Ta2PdSe6
Gap: 0 eV

RbWTaO6
Gap: 3.8 eV